| Material | Band gap (eV) |
|---|---|
| CuInGeSe4 | 1.26 |
| Ag2In2SiSe6 | 1.68 |
| Y2InSbO7 | 2.62 |
| CuGa0.75In0.25Se2 | 1.46 |